| Material | Eg (eV) |
|---|---|
| CuTeI | 1.4 |
| Cs₂Sn₂IBr₅ | 1.71 |